compound, source, unit cell
"RbVPO5 (P212121, 296 K)", experimental, "a = 7.585 Å, b = 7.867 Å, c = 8.377 Å, 15.62 Å³ per atom"
"EuMg2Bi2 (P-3m1, powder, trigonal CaAl2Si2-type, 300 K)", experimental, "a = 4.772 Å, c = 7.848 Å"
Na2O2 (P-62m), experimental, "a = 6.22 Å, c = 4.47 Å"
Co2HfGa (Fm-3m), experimental, a = 6.032 Å
BaF2 (Fm-3m), experimental, a = 6.2 Å
"AsH22C3N9O6 (Cc, 235 K)", experimental, 8.56 Å³ per atom
LiH (Fm-3m), experimental, "a = 4.074 Å, 8.45 Å³ per atom"
LuAl2 (Fd-3m), experimental, a = 7.743 Å
Ba2ZnUO6 (Fm-3m), experimental, a = 8.397 Å
BaZr0.98Ti0.02Si3O9 (P-6c2), experimental, "a = 6.769 Å, c = 10.02 Å"
DyGa2 (P6/mmm), experimental, "a = 4.199 Å, c = 4.066 Å, 20.70 Å³ per atom"
K2Na4Co2O5 (P42/mnm), experimental, "a = 6.344 Å, c = 10.303 Å, 15.95 Å³ per atom"
YbPd (Pm-3m), experimental, "a = 3.447 Å, 20.48 Å³ per atom"
Na2Cr2O7 (P-1), experimental, 14.51 Å³ per atom
MnO (Fm-3m), experimental, "a = 4.44 Å, 10.94 Å³ per atom"
"C12H16N2NiO8 (P-1, 123 K)", experimental, 8.76 Å³ per atom